Q: What unit cell has been measured for H5C6NO2 (P-1, 293 K)?
A: 9.83 Å³ per atom.

Task: give the experimental result for Bi4S4Br3Cl (Pnma).
Answer: unit cell a = 8.082 Å, b = 4.045 Å, c = 9.852 Å

Q: What unit cell has been measured for Sc0.98Er0.02AlO3 (Pnma, 295 K)?
A: a = 5.234 Å.

Task: give the experimental result for Er2Ge2O7 (P41212).
Answer: unit cell a = 6.778 Å, c = 12.34 Å

Q: What unit cell has been measured for Cu3N (Pm-3m, film, 4.2 K)?
A: a = 3.817 Å.

Q: What unit cell has been measured for K5YbMo4O16 (C2/c)?
A: 16.53 Å³ per atom.

Task: give the experimental result for AgCrS2 (R3m, powder, rhombohedral, hexagonal setting, 300 K).
Answer: unit cell a = 3.498 Å, c = 20.537 Å

Q: What unit cell has been measured for KPrTe2 (R-3m)?
A: a = 4.597 Å, c = 24.398 Å, 37.21 Å³ per atom.

Q: What unit cell has been measured for NaPr2IrO6 (P21/c)?
A: 13.03 Å³ per atom.

Q: What unit cell has been measured for K3CrO8 (I-42m, powder)?
A: a = 6.705 Å.

Q: What unit cell has been measured for UH2CO3F3 (C2/c, 293 K)?
A: 11.22 Å³ per atom.

Q: What unit cell has been measured for Ce0.6Zr0.4O2 (P42/nmc)?
A: a = 3.75 Å, c = 5.32 Å.